Some typical values of the energy gap are 2.3 eV for CaSnN2, 2.56 eV for Rb2Sn4S9, 2.05 eV for SrCdSnS4 and 1.92 eV for SnS1.74Se0.26.